CsSnBr2.01Cl0.99 (E_g = 2.1 eV) is a semiconductor.

With a bandgap of 4.17 eV, CsAgCl₂ is a wide-gap material.

Cs₂ZnGe₃S₈ has a 3.32 eV bandgap.

CsCuTeS₃ has a bandgap of about 2.15 eV.

Consider CsPbBr0.3Cl2.7, which has a bandgap of approximately 2.86 eV.

Cs₂NaInCl₆ is a wide-gap material. Its bandgap is 4.9 eV.